Values from experiment

By experiment, one obtains for VRu (P4/mmm) a unit cell of a = 2.96 Å, c = 3.09 Å, 13.54 Å³ per atom.
By experiment, one obtains for Bi2I4O13 (P212121, 163 K) a unit cell of a = 5.683 Å, b = 12.394 Å, c = 16.849 Å, 15.62 Å³ per atom.
By experiment, one obtains for SnH10Br4O5 (C2/c, 100 K) a unit cell of 13.80 Å³ per atom.
Measurements on In1.78Ce0.22O3 (Ia-3, nanostructure) yield a unit cell of a = 10.19 Å.